Laboratory data

[measured] CuH20C6N4O6 (P-1, 167 K): unit cell = 8.4 Å³ per atom
[measured] C2H7N11 (P-1, 200 K): unit cell = 10.1 Å³ per atom
[measured] Lu2Ni3Si5 (Ibam, powder): unit cell = a = 9.6 Å, b = 11.01 Å, c = 5.51 Å
[measured] Y(IO3)3 (P21/c): unit cell = a = 7.04 Å, b = 8.47 Å, c = 13.32 Å
[measured] LuFe1.6Ni0.4Si2 (I4/mmm): unit cell = a = 3.88 Å, c = 9.79 Å
[measured] TiFe2O5 (C2/c): unit cell = 10.4 Å³ per atom
[measured] K2LiInMo3O12 (P21, 296 K): unit cell = 16.4 Å³ per atom
[measured] C3H7N9Te (P21/c, 200 K): unit cell = 11.6 Å³ per atom
[measured] Ni0.1Zn0.9Al2O4 (Fd-3m): unit cell = a = 8.06 Å
[measured] Eu4I6O (P63mc, 293 K): unit cell = a = 10.4 Å, c = 8 Å, 34.1 Å³ per atom
[measured] Er5Al3Ni3Ge4 (Pmmn, 295 K): unit cell = a = 4.16 Å, b = 19.07 Å, c = 6.84 Å, 18.1 Å³ per atom
[measured] K2TeI6 (P21/c): unit cell = a = 7.99 Å, b = 8.17 Å, c = 13.93 Å
[measured] Al2W5O16 (I4/mmm): unit cell = a = 3.75 Å, c = 39.5 Å, 12.1 Å³ per atom
[measured] GaP0.67Sb0.33 (F-43m, zinc blende): unit cell = a = 5.67 Å
[measured] C6H3O4N2Cl (P21/c, 150 K): unit cell = 12.3 Å³ per atom
[measured] C3H2ON2 (P21/c, 298 K): unit cell = 11.3 Å³ per atom
[measured] CsAuO (I4/mmm): unit cell = a = 10.16 Å, c = 6.17 Å, 26.5 Å³ per atom
[measured] La2Mn2Se2O3 (I4/mmm, powder, 12 K): unit cell = a = 4.13 Å, c = 18.78 Å
[measured] PNF2 (Cmc21, 217 K): unit cell = a = 8.69 Å, b = 5.38 Å, c = 4.86 Å
[measured] Sb2O5 (C2/c, powder): unit cell = a = 12.65 Å, b = 4.78 Å, c = 5.42 Å
[measured] Rb2CaH4 (I4/mmm): unit cell = a = 4.51 Å, c = 14.86 Å, 21.6 Å³ per atom
[measured] Rb2SbCl6 (Fm-3m, 293 K): unit cell = a = 10.14 Å, 29.0 Å³ per atom
[measured] Yb2Mn2O7 (Fd-3m, powder): unit cell = a = 9.83 Å
[measured] YAl2Pt5 (I4/mmm, polycrystal): unit cell = a = 4.08 Å, c = 14.95 Å
[measured] BaCaSn3 (Cmce, 293 K): unit cell = a = 15.91 Å, b = 9.5 Å, c = 17.18 Å, 32.5 Å³ per atom
[measured] CoH6C4O6 (P21/c, 20 K): unit cell = 9.9 Å³ per atom
[measured] C25H20BrNO3 (P1, 123 K): unit cell = 10.5 Å³ per atom
[measured] Cs3Au2Br11 (P21/c): unit cell = 35.6 Å³ per atom
[measured] Tb5Pd2In4 (Pbam, polycrystal, 295 K): unit cell = c = 3.65 Å
[measured] HfIr3 (Pm-3m): unit cell = a = 3.93 Å
[measured] SrMg2 (P63/mmc): unit cell = c = 10.45 Å
[measured] HgC4N8H6 (I41/a, 298 K): unit cell = a = 11.33 Å, c = 13.17 Å, 11.1 Å³ per atom